CuInS0.4Se1.6 is known to have a band gap of 0.99 eV.

Rb₃Cu₈S₆ is a metal, with no band gap.